Table 7. Band gap of some solids
Material	Eg (eV)
AgBi(PS3)2	1.7
LiBi4Nb3O14	3.0
BiTeCl	0.7
BiOBr0.375I0.625	1.76
Ba5In4Bi5	0
PbBi2Nb2O9	2.88
Bi2OS2	0.99
Bi3Te	0
Si3(BiO3)4	4.35
Bi0.5Y0.5VO4	2.7